{"formula": "La3Ir3O11 (Pn-3, thermal activation of resistivity (2Ea))", "source": "experimental", "band gap [eV]": 0.04}
{"formula": "Sb2Se3 (Pnma, film)", "source": "experimental", "band gap [eV]": 1.17}
{"formula": "K3Ta2S11 (P21/c, powder, diffuse reflectance)", "source": "experimental", "band gap [eV]": 2.21}
{"formula": "In0.525Ga0.475As (F-43m, zinc blende, photoluminescence, 300 K)", "source": "experimental", "band gap [eV]": 0.74}